Cs2NaLa0.995Ce0.005Br6 is an insulator. Its band gap is around 5.95 eV. How wide is the band gap in CeErS₃? It's 1.3 eV. The band gap of CeRuSi₃ is 0 eV, as it is metallic. Cerium orthoniobate (CeNbO₄) possesses a band gap of around 3.25 eV. CeFe₂Al₁₀'s band gap is around 0.06 eV. The valence and conduction bands of CaCe₂S₄ are separated by around 2.15 eV.